| Compound | Band gap (eV) |
|---|---|
| In0.91Ga0.09As | 0.47 |
| Zn0.9Ge0.9Ga0.2N2 | 3.05 |
| Ga2Te3 | 1.1 |
| Cu0.665Ga0.635Ge0.36S2 | 2.28 |